The forbidden gap is 3.4 eV for GeS₂, 1.28 eV for Tl₂HgGeSe₄, 2.7 eV for K₂Hg₃Ge₂S₈, 0 eV for V₁₁Ge₈, 2.26 eV for ZnEuGeS₄, 0.84 eV for Ca₆SiGeO₂, 1.43 eV for Cu2GeS1.8Se1.2, 1.07 eV for Cu2GeS0.6Se2.4, 1.6 eV for Tl₄GeSe₄ and 1.15 eV for ZnGeAs₂.